Cs3Sb1.48Bi0.52Cl9 exhibits a band gap of 2.83 eV.

Another example is Ge(BiTe2)2, with a band gap of around 0.2 eV.